Table 5. Forbidden gap of some solids
Material	Eg (eV)
RuS1.90	1.25
SnS1.88Se0.12	2.01
Cu₃DyS₃	1.6
MgYb₂S₄	2.5
iron thiogermanate	1.36
Cu₂Tl₂SnS₄	1.4